Reported measurements

[measured] NbAl3 (I4/mmm, polycrystal): Sn content remaining dissolved in NbAl3 (Sn on Al sites, in at.% of all atoms, +/- 0.1) beside Nb2Al and Nb5Sn2Al after 300 h at 900 degC, down from 1.7 at.% as cast. It approximates the solubility at 900 degC; the alloy was close to but not fully at equilibrium: value = 0.3 at.% Sn